Gd4GaSbS9 is known to have a band gap of 2.41 eV. $E_g$(CsCdGdSe3) = 2.6 eV. With a band gap of approximately 4.9 eV, Gd2Sn2O7 is a wide-gap material. The conduction band of Gd2MoO6 lies approximately 3.28 eV above its valence band. Gd4Sb3 is metallic, so its band gap is 0 eV. $E_g$(Gd2SO2) = 4.6 eV.